The energy gap of ThAl3 is 0 eV, as it is metallic. Ti4AlN3 is a metal (E_g = 0 eV). Take the energy gap of Gd3Ga3Al2O12 to be approximately 5.96 eV. Ti2AlC is metallic, so its energy gap is 0 eV. The energy gap of YbAl2 is 0 eV, as it is metallic. AlAs is a semiconductor whose energy gap is 2.16 eV. Ho2Al3Si2 has no energy gap: it is a metal. What is the energy gap of SrSn0.8Al0.2O3? It is 4.0 eV. CdAlInS4 has a 3.2 eV energy gap. Consider FeGa2.724Al0.276, which has an energy gap of 0.42 eV.